TmMo₆S₈
Forbidden gap: 0 eV

Rb₃Na(MoO₄)₂
Forbidden gap: 4.84 eV

Mo₃C₂
Forbidden gap: 0 eV

MoWS₄
Forbidden gap: 1.4 eV

MoO₃
Forbidden gap: 3.0 eV

ZrMo₂
Forbidden gap: 0 eV

SmMo₆Se₈
Forbidden gap: 0 eV

GdMo₆Se₈
Forbidden gap: 0 eV

FeZnMo₃O₈
Forbidden gap: 1.2 eV

TmMo₆Se₈
Forbidden gap: 0 eV